Band-gap energy
- Bi2Ga4O9: 2.75 eV
- Li0.9Zn0.1Ge1.9Ga0.1N3: 3.72 eV
- CeAl2Ga2: 0 eV
- PbGa4S7: 3.08 eV